EuIr₂ has no forbidden gap: it is a metal. For EuZrS₃, E_g = 1.09 eV. Consider Ca0.999Eu0.001MgSi2O6, which has a forbidden gap of approximately 7.9 eV. E_g(Eu₃Ag₂Ge₂Se₈) = 2.0 eV. What is the forbidden gap of Eu₃S₄? It is approximately 1.7 eV. E_g(CsEuBr₃) = 2.9 eV. The valence and conduction bands of Eu(ZnAs)₂ are separated by 1.12 eV. For EuCdGeSe₄, E_g = 2.25 eV. HgEuGeSe₄ is characterized by a forbidden gap of 1.97 eV. For EuNbO₄, E_g = 4.73 eV.